Experiments find that DyNiIn0.9Sn0.1 (P-62m) has a unit cell of a = 7.45 Å, c = 3.771 Å.
Experiment gives KCuO2 (Cmcm) a unit cell of a = 4.375 Å, b = 11.699 Å, c = 5.417 Å, 17.33 Å³ per atom.
Experiment gives ErAsTe (Pnma, 153 K) a unit cell of a = 7.448 Å, b = 4.008 Å, c = 9.755 Å.
Experiment gives Cd4As2Br3 (Pa-3, 150 K) a unit cell of a = 12.625 Å, 27.95 Å³ per atom.
Experiments find that HoS (Fm-3m) has a unit cell of a = 5.461 Å, 20.36 Å³ per atom.
Experiment gives HfTe2 (P-3m1, monolayer, 1T) a unit cell of a = 3.967 Å.
Experiment gives Hf2Pd (I4/mmm) a unit cell of a = 3.251 Å, c = 11.061 Å, 19.48 Å³ per atom.
Experiment gives C16H14N4NiO6S4 (P-1, 173 K) a unit cell of 11.37 Å³ per atom.